Going from copper cadmium tin sulfide to Cd₂NF, the energy gap rises from 1.38 eV to 2.48 eV. Cd₃Se₃O₁₀ has a 4.39 eV energy gap. It takes 3.15 eV to lift an electron across the energy gap of Li₂CdGeS₄. La₂CaB₁₀O₁₉ has a 8.3 eV energy gap. CaMnGe₂O₆ is a wide-gap material. Its energy gap is 3.44 eV. For CaAs₃, E_g = 0.17 eV. Consider calcium diiodide, which has an energy gap of 6.0 eV. Ca₃Rh₄Sn₁₃ has an energy gap of 0 eV. It is a metal. The conduction band of calcium gallium sulfide lies 4.2 eV above its valence band.